Table 7. Band gap of some solids
Material	Eg (eV)
YbCuGe	0
Li2Mg2Ge2S6	3.18
Ge0.946Sn0.054	0.61
Cu2HgGeS4	1.6
Cs2CdGe3S8	3.38
UCo2Ge2	0
Tl4GeSe4	1.6
Dy(FeGe)2	0
copper germanium sulphide (Cu2GeS3)	1.59
CuGe2Hf	0